The forbidden gap of EuGePt is 0 eV, as it is metallic.

For V3Pt, the forbidden gap is zero.